For LiC12, the band gap is zero. Mo2GaC is a metal (E_g = 0 eV). Plutonium monocarbide (PuC) is a metallic conductor, and has no band gap. With a band gap of 4.2 eV, MnC2(SN)2 is a wide-gap material.